| Crystal | Band gap (eV) |
|---|---|
| Sn1.03Te | 0.21 |
| CaSnO₃ | 4.4 |
| PdSn | 0 |
| Ni₂SnU₂ | 0 |